How wide is the gap in Ba(CuSe)2? It's around 1.63 eV.

It takes approximately 4.39 eV to lift an electron across the gap of copper(I) tetrabromoaluminate (CuAlBr4).

Cu3Cd2In3S8 is known to have a gap of about 1.43 eV.

The accepted value for the gap of CuIn0.88Ga0.12Se2 is 1.02 eV.

The gap of CuPd is 0 eV, as it is metallic.

What is the gap of KThCuS3? It is around 2.95 eV.

How wide is the gap in Cu2BaSnSeS3? It's around 1.8 eV.

For copper germanium selenide, $E_g$ = 0.78 eV.

CuCrSnSe4 has a gap of about 0.5 eV.

YbCuAl has a gap of 0 eV. It is a metal.